Reported measurements

As measured, YB2C2 (P4/mbm, below 1.6 K, by heat capacity, on a textured polycrystal) is found to have a Sommerfeld coefficient of 3.15 mJ/(mol K²).
As measured, Rh (Fm-3m, from 1.8 to 4.2 K, from the heat capacity) is found to have a Sommerfeld coefficient of 4.65 mJ/(mol K²).
As measured, Ti2Co (Fd-3m, by heat capacity, on a single crystal) is found to have a Sommerfeld coefficient of 5.84 mJ/(mol K²).
As measured, CeFe2Ge2 (I4/mmm, from the heat capacity) is found to have a Sommerfeld coefficient of 210 mJ/(mol K²).
UPtGa5 (P4/mmm) was studied experimentally, and its Sommerfeld coefficient equals 57 mJ/(mol K²).
As measured, CaPtAs (I41md, from the normal-state heat capacity, on a polycrystal and a single crystal) is found to have a Sommerfeld coefficient of 4 mJ/(mol K²).
CePd2Si2 (I4/mmm, with that of non-magnetic LaPd₂Si₂ subtracted, above 1.4 K, from the specific heat, on a single crystal) was studied experimentally, and its Sommerfeld coefficient equals 131 mJ/(mol K²).
As measured, TaSb2 (C2/m, below 10 K, from the heat capacity, on a single crystal) is found to have a Sommerfeld coefficient of 1.2 mJ/(mol K²).
As measured, LaIr3 (R-3m, at a low temperature, from the heat capacity, on a polycrystal) is found to have a Sommerfeld coefficient of 11.5 mJ/(mol K²).
Ti2GeC (P63/mmc, at low temperatures, from the heat capacity) was studied experimentally, and its Sommerfeld coefficient equals 4.8 mJ/(mol K²).
As measured, CaNi2 (Fd-3m, by relaxation calorimetry, on a single crystal) is found to have a Sommerfeld coefficient of 18 mJ/(mol K²).
LaSi (Pnma, from the low-temperature heat capacity, on a polycrystal) was studied experimentally, and its Sommerfeld coefficient equals 5.34 mJ/(mol K²).
RhGe (P213, at low temperatures, from the heat capacity, on a single crystal) was studied experimentally, and its Sommerfeld coefficient equals 0.4 mJ/(mol K²).
As measured, Ca2Cu6P5 (I4/mmm, from 1.8 to 10 K, from the heat capacity, on a polycrystal) is found to have a Sommerfeld coefficient of 5.64 mJ/(mol K²).
FeS (P4/nmm, from 0.4 to 15 K, from the heat capacity, on crystals) was studied experimentally, and its Sommerfeld coefficient equals 3.8 mJ/(mol K²).
Mn5SiC (Cmc21, from 5 to 21 K, from the heat capacity, on a polycrystal) was studied experimentally, and its Sommerfeld coefficient equals 83.13 mJ/(mol K²).
CaNi3 (R-3m, with spin fluctuations fitted by a separate term, at a low temperature, by heat-pulse relaxation calorimetry, on a single crystal) was studied experimentally, and its Sommerfeld coefficient equals 36.3 mJ/(mol K²).
As measured, UN (Fm-3m) is found to have a Sommerfeld coefficient of 49.6 mJ/(mol K²).
LuOs3B2 (P6/mmm, from 2 to 10 K, from the heat capacity, on a polycrystal) was studied experimentally, and its Sommerfeld coefficient equals 14.28 mJ/(mol K²).
As measured, Co3In2S2 (R-3m, from the heat capacity, on a single crystal) is found to have a Sommerfeld coefficient of 42 mJ/(mol K²).